| Crystal | Eg (eV) |
|---|---|
| Bi₄Ge₃O₁₂ | 4.1 |
| CeRhGe₃ | 0 |
| Co₂Ge | 0 |
| BeGeN₂ | 4.9 |
| AgGaGe₂Se₆ | 2.15 |
| Fe₂Ge₂La | 0 |